BiZn2VO6 has a gap of 2.4 eV. With a gap of 3.9 eV, La2TiZnO6 is a wide-gap material.